Values from experiment

formula	unit cell (measured)
C14H10N2NiO4S4 (P-1, 150 K)	11.36 Å³ per atom
La6UO12 (R-3)	a = 10.468 Å, c = 9.982 Å, 16.62 Å³ per atom